Dysprosium orthochromite (DyCrO₃) is known to have a band gap of around 3.28 eV. The band gap of silver chromium dioxide is 1.68 eV.